The forbidden gap in Nb2Sn2O7 amounts to about 2.3 eV. Nb2SnO6 is a semiconductor. Its forbidden gap is about 2.3 eV.